For LiVCuO₄, the band gap is 2.15 eV. The accepted value for the band gap of Rb₂LiVO₄ is 3.8 eV. The band gap of vanadium-gallium is 0 eV, as it is metallic. Vanadium tetrasulfide possesses a band gap of 1.0 eV. It takes 3.5 eV to lift an electron across the band gap of lanthanum vanadate. Trivanadium pentoxide (V₃O₅) is characterized by a band gap of about 0.62 eV.